Bandgap
- CePt3B: 0 eV
- B12Y: 0 eV